Band gap
- ThC: 0 eV
- C26H16: 1.4 eV
- YC2: 0 eV
- Ti2InC: 0 eV
- Cr23C6: 0 eV
- Mo3Al2C: 0 eV